Boron arsenide is a semiconductor with a gap of 1.82 eV. LaCoAsO is a metal, with no gap. In0.93Ga0.07As possesses a gap of 0.48 eV. Ba₂Ti₂Fe₂As₄O has no gap: it is a metal. Scandium arsenide has a gap of 0 eV. It is a metal. Ba₂As₂Se₅ possesses a gap of 1.45 eV. The valence and conduction bands of ruthenium diarsenide (RuAs₂) are separated by 0.8 eV. For AsP, Eg = 0.23 eV. Ga2.25As0.75Se2.25 is a semiconductor with a gap of around 1.7 eV. With a gap of 0.3 eV, arsenic is a narrow-gap material.